Table 8. Gap of some solids
Material	Eg (eV)
Ag₈GeTe₆	0.43
CsAgPSe₃	2.55
Ag0.25Zn0.75	0
Ag₂O	1.2